Some typical values of the energy gap are 6.05 eV for Na2Ca2(CO3)3, 0 eV for Na2Ba6Si46, 3.27 eV for Na2BaSnS4, 3.88 eV for Na3Sn2ClF6, 1.73 eV for NaSbS2 and 4.95 eV for NaH3(SeO3)2.